Laboratory data

| composition | saturation moment per atom [μB], experimental |
|---|---|
| Mg0.6Ni0.4Fe2O4 (Fd-3m, 5 K) | 0.2171 |
| Cs2CuCl4 (I4/mmm, along c, 2 K) | 0.1457 |
| Co2NbGa (Fm-3m) | 0.3475 |
| YCo5 (P6/mmm) | 1.367 |